Table 9. Bandgap of some solids
Material	E_g (eV)
LaWN3	1.2
W2B	0
IrW3	0
Bi4MoWO12	2.59